Na0.75Cu0.25In5S8 has a 1.85 eV band gap. The accepted value for the band gap of LiCu3TiSe4 is 1.86 eV. CuGaSSe is a semiconductor. Its band gap is 2.08 eV. CuPbAsS3 is a semiconductor whose band gap is about 1.33 eV. PrCu2Si2 is a metallic conductor, and has no band gap. SrNdCuS3's band gap is about 1.94 eV.